CdTeO3 is characterized by a bandgap of about 3.9 eV. The valence and conduction bands of CaTa4O11 are separated by about 4.4 eV. $E_g$(Sr2TiO4) = 3.52 eV. With a bandgap of approximately 3.12 eV, AgIn(WO4)2 is a wide-gap material. For SrMnGe2O6, the bandgap is around 3.39 eV. Take the bandgap of CaMnGe2O6 to be approximately 3.44 eV.